Band-gap energy
- Cs2CdGe3S8: 3.38 eV
- AgCdAsS3: 2.2 eV
- CdCr2S4: 1.6 eV
- Cd0.2995Hg0.7005Te: 0.23 eV
- Ce(AgGe)2: 0 eV
- CeRhSn2: 0 eV
- CePtAl3: 0 eV
- CeInPt4: 0 eV
- CeNiGe2: 0 eV
- Ce3Sn: 0 eV